Mercuric sulfide is a semiconductor. Its gap is 2.0 eV. HgMg₂ is a metallic conductor, and has no gap. With a gap of approximately 2.43 eV, Hg₃AsS₄Br is a semiconductor. The gap of mercury(II) bromide iodide is 2.7 eV. Cu₂HgSnSe₄ is a narrow-gap material. Its gap is approximately 0.17 eV. The gap in Tl₂SnHgSe₄ amounts to 1.26 eV. The gap of quicksilver (Hg) is 0 eV, as it is metallic. CsHgBr₃ exhibits a gap of 3.0 eV. The conduction band of SrHgSnS₄ lies 2.72 eV above its valence band. Consider Tl₂Hg₃S₄, which has a gap of around 2.05 eV.